For Sr₂IrO₄, the band gap is 0.62 eV.

CuIr₂S₄ ($E_g$ = 0.15 eV) is a narrow-gap material.

The valence and conduction bands of TiIrSb are separated by 2.4 eV.

Ta₃Ir is a metal, with no band gap.

IrSi₃As₃ has a band gap of around 1.2 eV.

The band gap of B₂Ir₃La is 0 eV, as it is metallic.